- Pd (Fm-3m, on an annealed sample): positron lifetime (experimental) 110 ps